Experiments find that PdSe2 (Pbca, few layer, 15 layers, puckered pentagonal layered, optical absorption, 300 K) has a band gap of 0.6 eV. Experiments find that InGaSb2 (F-43m, Kane fit to electron masses measured by thermopower and Hall effect, 300 K) has a band gap of 0.4 eV.